UPt2Sn is a metal ($E_g$ = 0 eV). U2Pt2In is a metal ($E_g$ = 0 eV). For UPd2Sn, the band gap is zero. Uranium arsenide is a metal, with no band gap. Elemental uranium is a metal, with no band gap. UPd2Si2 is a metal, with no band gap.